The conduction band of Tl2SnTe5 lies 0.25 eV above its valence band. The valence and conduction bands of Rb2Sn2S8 are separated by 2.16 eV. Sn(IO3)4 possesses a bandgap of 3.96 eV. TiSnO3 is a semiconductor. Its bandgap is around 1.82 eV. In3Sn has a bandgap of 0 eV. It is a metal. InCuSnS4 has a bandgap of 1.52 eV. The conduction band of ZnSnP14 lies 1.6 eV above its valence band. LaRuSn3 is metallic, so its bandgap is 0 eV. SnS1.88Se0.12 has a 2.01 eV bandgap. $E_g$(AgIn0.95Sn0.05O2) = 2.05 eV.